The band gap is 2.2 eV for Li2CdSnSe4, 1.3 eV for LiCdP, 1.0 eV for Ca2CdAs2, 1.66 eV for Cd0.95Mn0.05Te, 1.88 eV for Cu2CdGeS3.2Se0.8, 2.24 eV for Mn0.5Cd0.5S, 4.1 eV for CsCdBr3, 2.21 eV for Ba2Cd2Cu2S5, 1.05 eV for Cd4HgTe5 and 1.54 eV for Cd0.9482Zn0.0518Te.